YbIn5Co is a metal, with no band gap.

BaCoSO is characterized by a band gap of 1.3 eV.

For LuCo2, the band gap is zero.

YCo2 is metallic, so its band gap is 0 eV.

ZrCo2Zn20 has a band gap of 0 eV. It is a metal.

TbCo9Si4 is metallic, so its band gap is 0 eV.